MnCu2GeSe4 is a semiconductor. Its band gap is 1.48 eV.

Tl2GeTe5 has a 0.17 eV band gap.

Ti2GeC is a metal ($E_g$ = 0 eV).

The conduction band of PbGa2GeS6 lies 2.37 eV above its valence band.

La2Rh3Ge5 has a band gap of 0 eV. It is a metal.

Ge5Ir3Y2 is a metal ($E_g$ = 0 eV).